Mn4Al11 (P-1): Site preference of Cr substituting for Mn in Mn4Al11: refined Cr occupancy of metal site M1 (0.391, 0.134, 0.337) in Mn2.26Cr1.74Al11, where 43.5% of the Mn is replaced. It is below the random value of 0.435, so Cr slightly avoids this site | lab-measured | value 0.36 Cr fraction of the site